Measured properties

Task: give the experimental result for La2(WO4)3 (C2/c).
Answer: unit cell a = 7.873 Å, b = 11.841 Å, c = 11.654 Å